Another example is lanthanum sesquiselenide (La2Se3), with a band gap of 2.3 eV.

Al0.66In1.34Se3 is characterized by a band gap of 2.2 eV.

Aluminum selenide (Al2Se3) (E_g = 3.1 eV) is a wide-gap material.

La2Mn2Se2O3 is a semiconductor whose band gap is about 1.38 eV.

The valence and conduction bands of Cs4HgSe4HO0.5 are separated by approximately 1.7 eV.

The conduction band of Eu3Ag2Ge2Se8 lies approximately 2.0 eV above its valence band.